| Compound | Bandgap (eV) |
|---|---|
| Nb3As | 0 |
| UAs2 | 0 |